Experiments find that BaCr2O4 (Pmmn) has a unit cell of a = 5.92 Å, b = 12.29 Å, c = 5.15 Å, 13.4 Å³ per atom.
Experiment gives Gd4Co2Mg3 (P2/m) a unit cell of a = 7.54 Å, b = 3.74 Å, c = 8.22 Å.
Experiment gives Au0.5Pd0.5Sn (P63/mmc) a unit cell of a = 4.16 Å, c = 5.57 Å.
Experiment gives Li4Cu0.9Ni0.1TeO6 (C2/m, 295 K) a unit cell of a = 5.27 Å, b = 8.79 Å, c = 5.23 Å.
Experiment gives Mg0.98Er0.01Na0.01WO4 (P2/c) a unit cell of a = 4.69 Å, b = 5.67 Å, c = 4.93 Å.
Experiments find that Nd2Ru2O7 (Fd-3m, powder, cubic pyrochlore) has a unit cell of a = 10.34 Å.
Experiments find that Ni45Pt55 (Fm-3m) has a unit cell of a = 3.77 Å.
Experiments find that LiClO4 (Pnma, 173 K) has a unit cell of a = 8.64 Å, b = 6.85 Å, c = 4.83 Å, 11.9 Å³ per atom.
Experiments find that C17H15NO4 (P1, 293.15 K) has a unit cell of a = 6.47 Å, b = 7.73 Å, c = 8 Å.
Experiment gives MgH2 (Pbcn, powder, 295 K) a unit cell of a = 4.52 Å, b = 5.44 Å, c = 4.93 Å.
Experiments find that SrH3C3O7 (P21/c) has a unit cell of 11.0 Å³ per atom.
Experiment gives BiTeCl (P63mc, hexagonal layered low-pressure phase) a unit cell of a = 4.24 Å, c = 12.4 Å.
Experiment gives Nb3In (Pm-3n) a unit cell of a = 5.3 Å.
Experiment gives GaMo4S8 (F-43m) a unit cell of a = 9.74 Å, 17.8 Å³ per atom.
Experiment gives CoCrO4 (Cmcm, powder) a unit cell of a = 5.52 Å, b = 8.31 Å.
Experiment gives Na4Al3Ge3ClO12 (P-43n) a unit cell of a = 9.04 Å, 16.1 Å³ per atom.